| Crystal | Eg (eV) |
|---|---|
| TmSbPd | 0.09 |
| UPdSn | 0 |
| PdSbTe | 0 |
| CuPd | 0 |
| Ge2Pd2Yb | 0 |
| ScPdSi | 0 |